Reported measurements

- Na5La(WO4)4 (I41/a, powder, 300 K): unit cell (measured) a = 11.63 Å, c = 11.54 Å
- Li2TlAu (F-43m): unit cell (measured) a = 6.55 Å
- SrCu9Sn4 (I4/mcm): unit cell (measured) a = 8.66 Å, c = 12.46 Å
- SnPb2Se3 (Fm-3m, 120 K): unit cell (measured) a = 6.06 Å
- Na3ScF6 (P21/c): unit cell (measured) 13.2 Å³ per atom
- Ag2GeS3 (Cmc21): unit cell (measured) a = 11.79 Å, b = 7.08 Å, c = 6.34 Å, 22.1 Å³ per atom
- Ca4As2O (I4/mmm): unit cell (measured) c = 15.45 Å
- SmClO (P4/nmm): unit cell (measured) a = 3.98 Å, c = 6.72 Å, 17.8 Å³ per atom
- Ca2SiO4 (P21/c, 298 K): unit cell (measured) 14.0 Å³ per atom
- Ba5P4 (Pnma): unit cell (measured) a = 8.33 Å, b = 16.5 Å, c = 8.4 Å, 32.1 Å³ per atom
- GdGeAu (P63mc, 295 K): unit cell (measured) a = 4.43 Å, c = 7.42 Å
- In0.832Sn0.196Pd2.972 (I4/mmm): unit cell (measured) a = 4.1 Å, c = 7.46 Å